Another example is Cu3N, with a band gap of around 1.75 eV.

The band gap of Ba3Sc0.5In1.5O5Cu2S2 is 2.09 eV.

Take the band gap of Cu3DyS3 to be around 1.6 eV.

Cu2WS4 possesses a band gap of approximately 2.1 eV.

With a band gap of 1.9 eV, CuRhO2 is a semiconductor.

CuN3 possesses a band gap of 4.17 eV.